AgGaTe2 exhibits a band gap of 1.32 eV.

Ba2GaSe4 is a semiconductor whose band gap is around 1.63 eV.

Another example is Cu0.645Ga0.615Ge0.38S2, with a band gap of approximately 2.28 eV.

With a band gap of 1.2 eV, ZnGaTe2 is a semiconductor.

With a band gap of 1.9 eV, Ga1.04In0.96P2 is a semiconductor.

For Co0.6Zn0.4Fe2O4, the band gap is 1.32 eV.